Experiments find that GeS (Pnma) has a unit cell of a = 10.44 Å, b = 3.65 Å, c = 4.3 Å, 20.48 Å³ per atom.

Experiments find that PH11C6N2F6 (P21/c, 173 K) has a unit cell of 9.88 Å³ per atom.

Experiments find that HoPO4 (I41/amd) has a unit cell of a = 6.877 Å, c = 6.018 Å.

Experiment gives Ni2Te3O8 (C2/c) a unit cell of a = 12.407 Å, b = 5.207 Å, c = 11.509 Å.